Ti5Si2.592Al0.408 (P63/mcm) | experimental | unit cell a = 7.481 Å, c = 5.164 Å
Sr2F2Fe2OS2 (I4/mmm, powder, tetragonal layered oxychalcogenide, 300 K) | experimental | unit cell a = 4.036 Å, c = 17.991 Å
Cs4Cu3F10 (P-1) | experimental | unit cell 18.43 Å³ per atom
Tl2Re3Se6 (C2/c) | experimental | unit cell 23.44 Å³ per atom
C30H14Br2N9 (P-1, 293 K) | experimental | unit cell 12.31 Å³ per atom
Fe1.131Ni0.819Co0.006P (P-62m) | experimental | unit cell c = 3.44 Å
ZnS (F-43m) | experimental | unit cell a = 5.345 Å, 19.09 Å³ per atom
C2HO2N2Cl (P212121, 100 K) | experimental | unit cell a = 6.985 Å, b = 8.485 Å, c = 13.857 Å, 12.83 Å³ per atom
La3Ni2B2N3 (I4/mmm) | experimental | unit cell a = 3.73 Å, c = 20.67 Å, 14.38 Å³ per atom
K2HC3N3O3 (Cmcm, 293 K) | experimental | unit cell a = 13.097 Å, b = 6.627 Å, c = 6.884 Å, 12.45 Å³ per atom
B10H13I (P21/c, 173 K) | experimental | unit cell 10.59 Å³ per atom
Cu3B7IO13 (F-43c) | experimental | unit cell a = 12.02 Å, 9.05 Å³ per atom